Table 2. Band gap of some solids
Material	$E_g$ (eV)
iridium diselenide	1.0
CuSeTe	0